Table 7. Band-gap energy of some solids
Material	Eg (eV)
SrZnSnSe4	2.14
NaSnAsS4	2.17
dicalcium stannide (Ca2Sn)	0.9
KBa2SnS4Cl	2.3
Li2CdSnS4	3.26
La3Ir4Sn13	0
PtSn	0
copper iron tin sulphide	1.5
Cs2SnI3.18Br2.82	1.52
Ge0.914Sn0.086	0.59